Bi0.5Na0.5TiO3 and Al2O3 (sapphire) have band gaps of 3.3 and 9.0 eV, respectively.

Sr3Ge2O4Se3 exhibits a band gap of 2.96 eV.

Pb2TiOF(SeO3)2Cl is characterized by a band gap of approximately 3.34 eV.

Silver oxide is known to have a band gap of 1.2 eV.

With a band gap of 0.5 eV, K2V3O8 is a semiconductor.

Ca3Ti2O7 has a band gap of 3.94 eV.

What is the band gap of Pb2Ru2O6.5? It has none, as it is a metal.

The accepted value for the band gap of molybdic anhydride (MoO3) is 3.0 eV.

Cobalt titanium trioxide (CoTiO3) has a band gap of about 2.25 eV.